CeMg2 is a metal ($E_g$ = 0 eV). For CeNi, the band gap is zero. CeZn3P3 is a narrow-gap material. Its band gap is 0.37 eV. ZnCe6Si2S14 is characterized by a band gap of 1.8 eV. CeRhIn5 is metallic, so its band gap is 0 eV. CeClO is characterized by a band gap of approximately 3.05 eV.